Cu2WO4
Band-gap energy: 1.97 eV

WP
Band-gap energy: 0 eV